Task: give the experimental result for GeP (C2/m, 298 K).
Answer: formation enthalpy -25.12 kJ/mol

Task: give the experimental result for Cu2PHO5 (Pnnm, powder, 298.15 K).
Answer: formation enthalpy -1384 kJ/mol

Q: What formation enthalpy has been measured for RbI3 (Pnma, 298.15 K)?
A: -346.4 kJ/mol.

Q: What formation enthalpy has been measured for UO3 (Pm-3m, 298.15 K)?
A: -1209 kJ/mol.

Task: give the experimental result for PdIn (Pm-3m, powder, 320 K).
Answer: formation enthalpy -122.8 kJ/mol

Task: give the experimental result for Li2Se (Fm-3m).
Answer: formation enthalpy -442.3 kJ/mol

Q: What formation enthalpy has been measured for NaUO3 (Pnma, give or take 0.021, at 298 K, by solution calorimetry)?
A: -1495 kJ/mol.

Task: give the experimental result for NiF2 (P42/mnm, at 298 K, by fluorine bomb calorimetry).
Answer: formation enthalpy -656.8 kJ/mol

Task: give the experimental result for TaB2 (P6/mmm, 298 K).
Answer: formation enthalpy -188.7 kJ/mol

Q: What formation enthalpy has been measured for PdO (P42/mmc, 298 K)?
A: -116 kJ/mol.

Q: What formation enthalpy has been measured for GeS2 (P21/c, at 298 K, by fluorine bomb calorimetry)?
A: -125 kJ/mol.

Task: give the experimental result for Na2UO4 (Pbam, 298.15 K).
Answer: formation enthalpy -1890 kJ/mol

Task: give the experimental result for Eu2O3 (Ia-3, powder, 298.15 K).
Answer: formation enthalpy -1661 kJ/mol

Task: give the experimental result for CaCl2 (Pnnm, 298 K).
Answer: formation enthalpy -795.1 kJ/mol

Q: What formation enthalpy has been measured for NiO (Fm-3m, powder)?
A: -240.1 kJ/mol.

Task: give the experimental result for YCl3 (C2/m, 298 K).
Answer: formation enthalpy -1006 kJ/mol

Q: What formation enthalpy has been measured for MnCO3 (R-3c, calcite type, 298.15 K)?
A: -892 kJ/mol.

Q: What formation enthalpy has been measured for K2ReCl6 (Fm-3m)?
A: -1333 kJ/mol.

Task: give the experimental result for V6Si5 (Ibam, give or take 0.021).
Answer: formation enthalpy -557 kJ/mol

Q: What formation enthalpy has been measured for SeO2 (P42/mbc, 298 K)?
A: -225 kJ/mol.

Task: give the experimental result for LiCuO (I4/mmm, powder, 298 K).
Answer: formation enthalpy -391.9 kJ/mol

Q: What formation enthalpy has been measured for NbNi3 (Pmmn, powder)?
A: -127.2 kJ/mol.

Task: give the experimental result for InNi3 (P63/mmc, 298.15 K).
Answer: formation enthalpy -46.93 kJ/mol

Q: What formation enthalpy has been measured for U2SiH4O10 (Fddd, at 298 K, by oxide melt solution calorimetry)?
A: -4045 kJ/mol.